Cs2SnCl2.35Br3.65 (Eg = 3.4 eV) is a wide-gap material.

Rb7Sb3Cl16 is a wide-gap material with a bandgap of around 3.27 eV.

What is the bandgap of Cs2SnCl5.11Br0.89? It is 4.42 eV.

Cesium nonachlorodibismuthate (Cs3Bi2Cl9) is a wide-gap material with a bandgap of 3.28 eV.

Going from PbVO3Cl to CsPbBr1.5Cl1.5, the bandgap rises from 2.25 eV to 2.72 eV.

Cesium sodium bismuth chloride (Cs2NaBiCl6) has a bandgap of 3.42 eV.

What is the bandgap of cesium trichlorostannate (CsSnCl3)? It is about 2.8 eV.

How wide is the bandgap in rubidium chloride (RbCl)? It's about 8.29 eV.

Consider Cs2SnBr4.25Cl1.75, which has a bandgap of approximately 3.33 eV.